LaOBiS2 has a band gap of 1.0 eV.

The band gap of TbCrO3 is about 3.27 eV.

LuFe2O4 is characterized by a band gap of 0.5 eV.

EuO has a band gap of approximately 1.12 eV.

It takes 3.1 eV to lift an electron across the band gap of Bi2Mo2O9.

As2O3 has a 4.0 eV band gap.